Band gap
- LaZnPO: 1.5 eV
- lanthanum tritelluride (LaTe3): 0 eV
- La3InO: 0 eV
- lanthanum oxybromide (LaOBr): 5.35 eV
- calcium lanthanum sulfide: 2.7 eV
- La4Bi3: 0 eV